Zn0.9Mn0.1Ga2Se4 (Eg = 2.34 eV) is a semiconductor. The band gap of Ga₃Zr is 0 eV, as it is metallic. It takes approximately 3.93 eV to lift an electron across the band gap of Na₂Ga₂SiS₆. The valence and conduction bands of CdGa₂O₄ are separated by 3.5 eV. PbGa₄S₇ (Eg = 3.08 eV) is a wide-gap material. AuGa is metallic, so its band gap is 0 eV.